| Crystal | E_g (eV) |
|---|---|
| C2ReW | 0 |
| SnWO4 (α) | 1.7 |
| Pb2WO5 (C2/m) | 3.9 |
| W3Os | 0 |